rubidium hexachlorostannate (Rb2SnCl6)
Bandgap: 4.42 eV

TiNi2Sn
Bandgap: 0 eV

SnSe0.67S0.3I0.03
Bandgap: 0.97 eV

tin diiodide
Bandgap: 2.4 eV

Li2HgSnSe4
Bandgap: 1.93 eV

Ni3Sn
Bandgap: 0 eV